Measured properties

[experimental] Sr(AlSi)2 (P-3m1, powder, 300 K): Slope of the bulk modulus with hydrostatic pressure, dB/dP (uncertainty 1), from a Murnaghan fit of volume against pressure; positive means the crystal stiffens under compression: value = 5 1
[experimental] Mg (P63/mmc, powder, 300 K): Pressure derivative dB/dP of the isothermal bulk modulus of hcp Mg at zero pressure and room temperature, from a third-order Birch-Murnaghan fit with B0 = 36.8 GPa; positive means stiffening (uncertainty ±0.4): value = 4.3 1
[experimental] B6P (R-3m, powder): Anderson-Grüneisen parameter delta_T = dln(alpha)/dln(V) at constant temperature (positive: the volume thermal expansion coefficient alpha falls under compression), fitted to measured p-V-T data up to 26 GPa and 2600 K: value = 6 1
[experimental] Pd (Fm-3m, film): Axial ratio c/a of Pd grown in the hcp (P63/mmc) structure instead of fcc, as a (11-20) epitaxial film on Nb(001); above the ideal close-packed 1.63 that corresponds to fcc (one value reported jointly for hcp Cu, Rh, Pd, Ag and Au films): value = 1.67 1
[experimental] Mg (P63/mmc, powder, hcp, 300 K): B0' from earlier compression measurements: value = 4.05 1
[experimental] PbCl2 (Pnma): Pressure derivative of the bulk modulus, dB/dP at zero pressure, of cotunnite PbCl2 (positive means it stiffens under compression), from an equation-of-state fit below 16 GPa (fitted with B0 = 34 GPa): value = 7.4 1
[experimental] CrSBr (Pmmn, powder): Pressure derivative of the bulk modulus, B0' = dB/dP (positive: stiffens on compression), from a third-order Birch-Murnaghan fit of unit-cell volume against hydrostatic pressure up to 3.5 GPa at room temperature (fitted with B0 = 17.147 GPa): value = 12.626 1
[experimental] PrO2 (Fm-3m, powder, 295 K): Pressure derivative B0' = dB/dP of the bulk modulus of fluorite PrO2 at zero pressure (positive: it stiffens on compression), from a third-order Birch-Murnaghan fit (with B0 = 187 GPa) to the room-temperature lattice parameter up to 35 GPa; uncertainty 0.5: value = 4.8 1
[experimental] Lu2Ir2O7 (Fd-3m, powder, pyrochlore, 300 K): K', third-order Birch-Murnaghan: value = 4.23 1
[experimental] Te2Pd (P-3m1, powder): Fractional coordinate z of Te at (1/3, 2/3, z), with Pd at the origin, under a hydrostatic pressure of 7.95 GPa at room temperature, up from 0.2747 at zero pressure: value = 0.2845 1
[experimental] SiC (F-43m, 3-layer polytype): Pressure derivative of the bulk modulus, dB/dP at zero pressure, of bulk 3C-SiC, from compression to 42.5 GPa fitted with B0 = 227 GPa (positive = stiffens on compression): value = 4.1 1
[experimental] Ti2InC (P63/mmc, powder, 295 K): Pressure derivative of the bulk modulus, K0' = dK/dP at zero pressure (positive: the crystal stiffens under compression), from a Birch-Murnaghan fit (K0 = 148 GPa) of cell volume against quasi-hydrostatic pressure up to 53 GPa: value = 4.2 1
[experimental] Re2C (P63/mmc): K' from third-order Birch-Murnaghan fit to measured P-V data: value = 5 1
[experimental] Mg0.1Fe0.9O (Fm-3m, cubic B1 (rocksalt), 300 K): KT0' from third-order Birch-Murnaghan fit: value = 3.6 1
[experimental] AlCuS2 (I-42d, along c): EPR g factor of the paramagnetic moment of a dilute Ti3+ (3d1, spin 1/2) dopant in CuAlS2, with the field parallel to the tetragonal axis (absolute value, not a shift; the free electron has 2.0023; Ti amount not stated): value = 1.9018 1
[experimental] SnTe (Fm-3m): Relative shift of the Sn and Te fcc sublattices when rocksalt SnTe changes to the low-temperature R3m phase, as the fractional coordinate tau (the displacement along [111] divided by sqrt(3) times the cubic lattice constant; zero in rocksalt); approximate: value = 0.007 1
[experimental] LaScO3 (Pnma, powder, 295 K): Orthorhombic strain s = 2(b - a)/(a + b), Pbnm axes, with 80% of the La replaced by Y (up from 0.019 in LaScO3): value = 0.044 1
[experimental] MoSe2 (P63/mmc, powder): Pressure derivative of the bulk modulus of 2H-MoSe2 at zero pressure, dB/dP (positive means stiffening), from a third-order Birch-Murnaghan fit to volumes up to about 60 GPa with B0 = 62 GPa: value = 5.6 1
[experimental] LaAgSb2 (P4/nmm, powder): Pressure derivative of the bulk modulus, B0' = dB/dP (uncertainty 1.5), from a third-order Birch-Murnaghan fit of cell volume against hydrostatic pressure at room temperature (positive means stiffening): value = 4.8 1
[experimental] Zn(CN)2 (Pn-3m, powder, cubic, head-to-tail disordered cyanide, 200 K): B0' at zero pressure, third-order Birch-Murnaghan: value = -8.1 1
[experimental] SiC (P63mc, 4-layer polytype): Longitudinal gauge factor of heavily doped n-type 4H-SiC: fractional change of resistance per unit uniaxial (not biaxial) strain in the wafer plane, with current along the strain; negative means resistance falls under tension (400 x 10 um resistor; three other sizes gave -22.4 to -24.3; mobility and electron density not separated): value = -26.5 1
[experimental] Zn0.955Be0.045Te (F-43m, zincblende): B0' at 0 GPa, Birch-Murnaghan fit: value = 3.94 1
[experimental] Ti (P63/mmc, polycrystal): Approximate factor by which the shear and Young's moduli of polycrystalline Ti rise on changing from hcp to the omega phase (P6/mmm), omega divided by hcp, at ambient conditions; the bulk modulus stays about the same: value = 1.5 1
[experimental] FeGe (P213, powder, cubic B20, 295 K): B' from Murnaghan fit to V(p): value = 4.7 1